ReSi1.75 is a narrow-gap material whose band gap is approximately 0.15 eV. Ir2Si2Th has no band gap: it is a metal. The band gap in AgYSiS4 amounts to approximately 3.18 eV. What is the band gap of LaSi2? It has none, as it is a metal. LuCu2Si2 is a metal (Eg = 0 eV). Eg(Ba3SiO) = 0.62 eV.